| Compound | E_g (eV) |
|---|---|
| Sr3Ti2O7 | 3.2 |
| Sr2MgWO6 | 3.6 |
| Sr2SnS5 | 2.38 |
| SrHgGeSe4 | 2.42 |
| SrAlSi | 0 |
| Ba0.42Sr0.58Si2 | 1.17 |
| SrBi2Nb2O9 | 3.43 |
| SrP2 | 1.3 |
| Sr(ZnGe)2 | 0 |
| Sr2Ni0.6Zn0.4TeO6 | 3.8 |